MgY6Si2S14
Bandgap: 2.26 eV

Ba2As2S4.8Se0.2
Bandgap: 1.92 eV

Rh2S3
Bandgap: 0.8 eV

Pb0.975Na0.025Se0.5S0.25Te0.25
Bandgap: 0.28 eV